Ba2InSbSe5 has a 1.92 eV band gap. Cs3Sb1.86Bi0.14Cl9 has a 2.88 eV band gap. Pb7Sb8S19 is known to have a band gap of around 1.4 eV. The band gap is 0.17 eV in Sb1.97Cr0.03Te3, against 0.16 eV in chromium diantimonide. Another example is RuSb2Te, with a band gap of 1.2 eV. The accepted value for the band gap of caesium antimony bromide is 2.36 eV. Antimony selenide exhibits a band gap of 1.2 eV. The conduction band of Ga0.917In0.083As0.079Sb0.921 lies about 0.62 eV above its valence band. Pb9Sb22S42 is a semiconductor. Its band gap is about 1.48 eV.